Experimental results

[measured] Co2SiO4 (Pnma): elastic constant C12 = 103.2 GPa
[measured] Li (Im-3m): elastic constant C12 = 11.3 GPa
[measured] AlN (P63mc, film, wurtzite): elastic constant C12 = 125 GPa
[measured] La1.86Sr0.14CuO4 (I4/mmm, tetragonal): elastic constant C12 = 64.9 GPa